Reported measurements

Task: give the experimental result for La3Al (Pm-3m, calorimetric).
Answer: Debye temperature 160 K

Q: What Debye temperature has been measured for EuCo2Si2 (I4/mmm, calorimetric)?
A: 332 K.

Task: give the experimental result for In (I4/mmm, calorimetric).
Answer: Debye temperature 108.8 K

Task: give the experimental result for NiCoCr1.2 (Fm-3m, calorimetric).
Answer: Debye temperature 466 K

Q: What Debye temperature has been measured for ZnSb (Pbca, orthorhombic ZnSb, calorimetric)?
A: 248 K.

Q: What Debye temperature has been measured for CuS2 (Pa-3, calorimetric)?
A: 388 K.

Q: What Debye temperature has been measured for Ba2Cu2Ni(SeO)2 (I4/mmm, polycrystal, calorimetric)?
A: 221 K.

Q: What Debye temperature has been measured for UCr6Ge6 (C2/m, calorimetric)?
A: 444 K.